Reported measurements

formula, source, linear thermal expansion coefficient [10⁻⁶/K]
"MnO (Fm-3m, powder, 298 K)", measured, 13.3
"CaMg(SiO3)2 (C2/c, powder, 300 K)", measured, 7.2
"Co0.1Ni0.9Zr2 (I4/mcm, along c, 303 to 573 K)", measured, 12
"Ca2SiO4 (P21/c, powder, 295 to 923 K)", measured, 14.1
"Zr2Ni (I4/mcm, powder, 303 to 573 K)", measured, 16.3
"La2.81Te4 (I-43d, 295 K)", measured, 15
"Na0.94Ti0.5Ni0.5O2 (R-3m, in the basal plane, 300 K)", measured, 10.6
"YbVO4 (I41/amd, powder, along c, 303 to 1173 K)", measured, 10.1
"TaC0.94 (Fm-3m, 98.3% dense, 298 to 2273 K)", measured, 7.08
"AlCr2C (P63/mmc, along c, 298 to 1073 K)", measured, 12
"Mg3Sb2 (P-3m1, polycrystal, 300 to 773 K)", measured, 22.3
"YbGaGe (P63/mmc, powder, hexagonal YPtAs type, 295 K)", measured, 15.3
"CaMoO4 (I41/a, powder, in the basal plane, 298 to 1273 K)", measured, 13.5
"La1.6Ba0.4NiO4.016 (I4/mmm, 303 to 1273 K)", measured, 13.8
"ReB2 (P63/mmc, powder, along c, 300 K)", measured, 4.8
"Cu (Fm-3m, polycrystal, 323.15 K)", measured, 16.73
"SmPO4 (P21/c, polycrystal, 293 to 1273 K)", measured, 9.7
"Cu (Fm-3m, 298 K)", measured, 16.5
"HgCl (I4/mmm, along c, 300 to 450 K)", measured, -4.4
"Na (Im-3m, 295 K)", measured, 72
"La0.95Ba0.05ScO2.975 (Pnma, 98% dense, 295 to 1173 K)", measured, 8.9
"TaS2 (P-3m1, powder, along c, 295 K)", measured, 11
"Be2.91Li0.09Al1.94Fe0.06Na0.01Si6O18 (P6/mcc, 298 to 1038 K)", measured, 2.21
"Zr4CoNi (I4/mcm, 303 to 573 K)", measured, 10.7
"Al(FeB)2 (Cmmm, polycrystal, 295 to 1348 K)", measured, 13.5
"Cu2Ga0.01Ge0.99Se3 (Imm2, 295 K)", measured, 8.87
"Al0.68Sc0.32N (P63mc, in the basal plane, 298 to 673 K)", measured, 4.84
"Na2SO4 (Fddd, powder, 303 K)", measured, 22.7
"Ti3AlC2 (P63/mmc, powder, in the basal plane, 298 to 1073 K)", measured, 8.3
"Th (Fm-3m, 298 K)", measured, 11
"Ga0.9Fe1.1O3 (Pna21, powder, orthorhombic Pc21n, along b, 300 to 700 K)", measured, 7.2
"LaVO4 (P21/c, powder, monazite type, along b, 303 to 1173 K)", measured, 6.08